ZnGaTe2
Bandgap: 1.2 eV

Ag2Mo3Te3O16
Bandgap: 2.85 eV

Mn3TeO6
Bandgap: 2.6 eV

AgGaTe2
Bandgap: 1.32 eV

Bi2Te3
Bandgap: 0.15 eV

Cd5Te4Se
Bandgap: 1.43 eV